The gap is 2.52 eV for C30H38N2O2S2, 1.6 eV for Tl2Mn2O7, 2.1 eV for Bi1.5Sb0.5YO4Cl, 3.5 eV for Sm2Ti2O7, 5.96 eV for Sr3MgSi2O8, 4.52 eV for Sc(IO3)3, 4.05 eV for Bi7O5F11, 2.6 eV for NaBiO3, 4.54 eV for RbNdTa2O7 and 0.45 eV for Mn2O3.